The energy gap is 3.4 eV for BaTi₂O₅ and 1.72 eV for Cu₂BaSnSe₄.